It takes about 5.6 eV to lift an electron across the bandgap of Y₂O₃.

With a bandgap of approximately 1.76 eV, SrPbO₃ is a semiconductor.

PdCrO₂ is a metal, with no bandgap.

Ag₂CrO₄ is a semiconductor whose bandgap is around 1.8 eV.

CeVO₄ has a bandgap of 1.8 eV.

With a bandgap of about 4.65 eV, Li₂GeTeO₆ is a wide-gap material.